For ZnGa₆Pb₅S₁₅, E_g = 2.32 eV. The band gap of Ta₃Pb is 0 eV, as it is metallic. With a band gap of around 2.38 eV, PbGa₂S₄ is a semiconductor. Pb0.91Ge0.09Se is a narrow-gap material with a band gap of about 0.28 eV. V₂PbO₆ has a 2.6 eV band gap. Pb has no band gap: it is a metal. The band gap of PbFe₂Te₄ is 0.55 eV. Pb0.88Ge0.12Se and Cu₂PbO₂ have band gaps of 0.28 and 1.7 eV, respectively. Take the band gap of Pb₃MgNb₂O₉ to be about 3.41 eV.